{"formula": "Ba2Si3O8 (P21/c)", "source": "lab-measured", "unit cell": "15.64 Å³ per atom"}
{"formula": "VAlNi2 (Fm-3m)", "source": "lab-measured", "unit cell": "a = 5.8 Å"}
{"formula": "CaB2C2 (I4/mcm, powder)", "source": "lab-measured", "unit cell": "a = 5.373 Å, c = 7.415 Å"}
{"formula": "Cs2TeOF4 (Cmcm)", "source": "lab-measured", "unit cell": "a = 6.695 Å, b = 14.64 Å, c = 7.171 Å, 21.96 Å³ per atom"}
{"formula": "Fe2P (P-62m)", "source": "lab-measured", "unit cell": "a = 5.867 Å, c = 3.458 Å, 11.46 Å³ per atom"}
{"formula": "Mg1.98Li0.02Ge0.9Sn0.1 (Fm-3m)", "source": "lab-measured", "unit cell": "a = 6.428 Å"}
{"formula": "ZrNiSn (F-43m, powder)", "source": "lab-measured", "unit cell": "a = 6.121 Å"}
{"formula": "LiRhMnO4 (Fd-3m, powder, cubic spinel, Rh/Mn disordered on the B site, 300 K)", "source": "lab-measured", "unit cell": "a = 8.319 Å"}
{"formula": "ZnPS3 (C2/m, monoclinic layered)", "source": "lab-measured", "unit cell": "a = 5.958 Å, b = 10.325 Å, c = 6.765 Å"}
{"formula": "H7C5Cl3O (P21/c, 190 K)", "source": "lab-measured", "unit cell": "13.03 Å³ per atom"}
{"formula": "TiCuSn (P63mc, powder)", "source": "lab-measured", "unit cell": "a = 4.397 Å, c = 6.017 Å"}
{"formula": "NbNO (P21/c)", "source": "lab-measured", "unit cell": "10.65 Å³ per atom"}